Barium lithium fluoride (LiBaF3) possesses a bandgap of 9.8 eV. How wide is the bandgap in La2Mn2Se2O3? It's 1.38 eV.